{"formula": "LaGaO3 (R-3c): Approximate pressure of the orthorhombic (Pbnm) to rhombohedral (R-3c) transition of LaGaO3 with 6% of La replaced by Nd, up from 2.2 GPa in the undoped crystal", "source": "measured", "value [GPa]": 5.5}